LiGe2N3
Forbidden gap: 4.16 eV

LiGa2Ir
Forbidden gap: 0 eV

Li3AlP2
Forbidden gap: 2.75 eV

LiC12
Forbidden gap: 0 eV

Li2BaGeS4
Forbidden gap: 3.66 eV

LiNb0.55Ta0.45O3
Forbidden gap: 3.97 eV